Pb2As2S5 is a semiconductor whose gap is 1.64 eV.

For PbVO2(SeO3)F, Eg = 2.69 eV.

Another example is Pb2.8SBr1.8I1.9, with a gap of about 2.29 eV.

The accepted value for the gap of SnPbO3 is 2.8 eV.

Pb14As6S23 is a semiconductor whose gap is 1.38 eV.

The conduction band of Li2PbSiS4 lies 2.51 eV above its valence band.

Eg(Cu2PbGeS4) = 1.55 eV.

Another example is Tl4PbSe3, with a gap of 0.34 eV.

Pb2VO2(SeO3)2Cl is a semiconductor with a gap of approximately 2.41 eV.

How wide is the gap in PbBi2Te4? It's 0.2 eV.